The gap of Cd0.277Hg0.723Te is 0.2 eV. Cd0.2995Hg0.7005Te (E_g = 0.23 eV) is a narrow-gap material. The gap of K₂Cd₂Te₃ is 1.93 eV. LaCd₃P₃ has a gap of about 0.73 eV. It takes around 2.95 eV to lift an electron across the gap of Al₂CdSe₄. Cd0.89Mn0.11Te is a semiconductor whose gap is about 1.75 eV.